CoAg3(CN)6 (P-31m, powder, 16 K) | measured | unit cell a = 6.757 Å, c = 7.373 Å